Laboratory data

| composition | value [eV], measured |
|---|---|
| GaP (F-43m): Height above the valence-band top of the deeper of two deep levels caused by dilute Cu doping of GaP (the Cu centre's lattice site is not identified) | 0.7 |
| ZnO (P63mc, film): Luminescence emission energy of epitaxial ZnO:Te films with Te on the Zn site. It stays at about 3 eV whatever the Te content, and the authors explain it by accompanying Zn vacancies | 3 |
| Cu (Fm-3m): Formation energy of a single Cu vacancy in pure fcc copper, from thermal-equilibrium vacancies (positive = costs energy; uncertainty 0.02 eV) | 1.29 |
| SiC (R3m, 15-layer polytype, 4 K): Photon energy of the V4 zero-phonon luminescence line of the negatively charged silicon vacancy centre in 15R-SiC (an internal transition of the defect; one of several inequivalent Si sites, site not assigned) | 1.352 |
| CuSbS2 (Pnma, nanostructure): Decrease of the direct optical gap in thin CuSbS2 platelets (1-5 nm thick) relative to thick ones (25-50 nm), from 1.57 to 1.52 eV; positive means the thinner platelets have the smaller gap | 0.05 |
| InAs (F-43m, 2 K): Band-gap bowing parameter C of GaxIn1-xAs at 2 K, from layers with Ga fraction x = 0.44 to 0.49; positive C means the gap lies C*x*(1-x) below the straight line between InAs and GaAs | 0.475 |
| GaSb (F-43m): Surface band gap, by scanning tunnelling spectroscopy, of the precipitate-free matrix of V-doped GaSb (about 1e19 V atoms per cm3 added to the melt, sample from the dopant-rich end); lower than the about 0.8 eV found the same way in undoped GaSb, and some matrix areas look metallic | 0.5 |
| Ti (P63/mmc): Arrhenius activation energy for diffusion of dilute Fe impurity in hcp (alpha) Ti perpendicular to the c axis, in the basal plane (fast diffusion, attributed to an interstitial mechanism) | 1.49 |
| Al2O3 (R-3c, 8 K): Threshold photon energy of the sub-gap excitation band of the blue luminescence that appears in sapphire once Ti reaches about 100 ppm; the authors attribute it to photoionisation of Ti3+, lifting its d electron into the conduction band | 4.7 |
| AlV2O4 (Fd-3m): Activation energy of electrical conduction (not an optical gap) in charge-ordered rhombohedral AlV2O4 below 700 K, up from about 0.26 eV in the cubic Fd-3m phase above 700 K | 0.39 |
| WO3 (P21/c): Experimental band gap quoted for the high-temperature tetragonal phase of WO3 (tabulated as P4/nmm, temperature of measurement not stated), against 2.60 eV for room-temperature monoclinic P21/n | 1.75 |
| CdSe (P63mc, 90 K): Height above the valence band edge of the acceptor level attributed to the doubly ionised Cd vacancy (the main sensitising centre), from the optical threshold of infrared quenching of photoconductivity | 0.64 |